CuSbPbS1.5Se1.5
Band gap: 1.06 eV

KSrPS₄
Band gap: 3.92 eV